Laboratory data

Task: give the experimental result for Pb3O4 (P42/mbc, in the basal plane, 298 to 763 K).
Answer: linear thermal expansion coefficient 15 10⁻⁶/K

Task: give the experimental result for Gd2Cu1.9Co0.1In (P4/mbm, 295 K).
Answer: linear thermal expansion coefficient 8.3 10⁻⁶/K

Q: What linear thermal expansion coefficient has been measured for Al1.002Fe0.003HO2 (Pnma, along a, 298 to 713 K)?
A: 7.7 10⁻⁶/K.

Task: give the experimental result for RbCl (Fm-3m, 300 K).
Answer: linear thermal expansion coefficient 36 10⁻⁶/K